CdS (P63mc, film): Position of the (002) X-ray peak (Cu Kα1) of hexagonal CdS films with 5% of Cd replaced by Fe; it moves to higher angle, meaning a shorter c axis, as Fe rises to 20% | lab-measured | value 26.56 degrees 2-theta